Some typical values of the energy gap are 0 eV for ThS, 0.43 eV for Th₃P₄, 1.45 eV for ThTeO, 0 eV for Pt₃Th₇, 0 eV for ThPt₂B₂C, 0 eV for NiTi, 3.36 eV for CaBi₄Ti₄O₁₅, 3.12 eV for Ti0.9532V0.0468O2, 1.81 eV for Cs2Sn0.25Ti0.75Br6 and 3.65 eV for Li₂Nd₂Ti₃O₁₀.